Aluminum orthophosphate possesses a band gap of 8.1 eV. Gadolinium orthoaluminate (GdAlO₃) is characterized by a band gap of approximately 7.08 eV. The valence and conduction bands of Al₂O₃ (sapphire) are separated by 9.0 eV. Consider AgIn₅Te₈ (alloy), which has a band gap of approximately 0.99 eV. Silver chromium diselenide has a band gap of 0.5 eV. ZnCu1.6Ag0.4SnSe4 has a band gap of 0.95 eV.